Ba₃Y₄O₉ has a band gap of about 5.59 eV.

BaIn₂Se₄ is known to have a band gap of 2.62 eV.

What is the band gap of barium metatantalate (BaTa₂O₆)? It is approximately 4.1 eV.

What is the band gap of Ba0.42Sr0.58Si2? It is about 1.17 eV.

Ba4Hf1.056Zr2.944S12 is known to have a band gap of 1.88 eV.

BaGe₃ is a metallic conductor, and has no band gap.